| Crystal | Eg (eV) |
|---|---|
| Ca2Ge7O16 | 5.5 |
| ZnCaOS | 3.7 |
| Ca3Ti2O7 | 3.94 |
| Ca3WO6 | 3.6 |
| Ca3V2O8 | 3.55 |
| Ca2.5Sr0.5Ti2O7 | 3.9 |